Laboratory data

When TeH3CCl3 (P21/c) is measured, the unit cell is b = 6.436 Å.